YMoB₄
Band gap: 0.28 eV

Ba₂Mg(BO₂)₆
Band gap: 6.97 eV